Ba3Sc2Cu2Se2O5
Band gap: 3.09 eV

LaGdCuO4
Band gap: 1.8 eV

MoO3
Band gap: 3.0 eV

Ga2O3 (β)
Band gap: 4.85 eV

MnCr2O4
Band gap: 2.5 eV

Sr2Nb2O7
Band gap: 3.9 eV

Cu2OSeO3
Band gap: 2.5 eV

Ti0.96Cu0.04O2
Band gap: 3.06 eV

SnPbO3
Band gap: 2.8 eV

Gd2CuO4
Band gap: 1.41 eV